Ni21Zr8 is a metallic conductor, and has no energy gap.

For ZrNi2Ga, the energy gap is zero.

Zr5Sn3 is a metal ($E_g$ = 0 eV).

ZrRuP has an energy gap of 0 eV. It is a metal.

HfZr2 is metallic, so its energy gap is 0 eV.

ZrIr2 has an energy gap of 0 eV. It is a metal.

ZrTiO4 possesses an energy gap of 3.65 eV.

Another example is Bi2Zr2O7, with an energy gap of approximately 2.27 eV.

The conduction band of BaZrS3 lies approximately 1.81 eV above its valence band.

Consider ZrSe3, which has an energy gap of about 1.1 eV.